Reported measurements

Researchers measured Ga2O3 (R-3c, film) and found that its unit cell is a = 4.975 Å, c = 13.461 Å.

When Pd1.0125Mn0.975Te1.0125 (F-43m, 295 K) is measured, the unit cell is a = 6.269 Å.